The accepted value for the bandgap of bismuth orthogermanate (Bi4Ge3O12) is 4.1 eV.

Cesium molybdenyl iodate (CsMoO3(IO3))'s bandgap is about 3.1 eV.

The bandgap in copper pyrovanadate amounts to 2.2 eV.

Ti0.77Ge0.23O2's bandgap is about 3.03 eV.

La2O2SO4 is known to have a bandgap of 5.3 eV.

PbSbO2Br has a bandgap of approximately 2.67 eV.